For niobium dioxide, E_g = 0.88 eV. Nb0.78Ta0.22CuO3 and KTa0.5Nb0.5O3 have band gaps of 1.97 and 3.6 eV, respectively. Niobium(III) nitride (NbN) is a metal (E_g = 0 eV).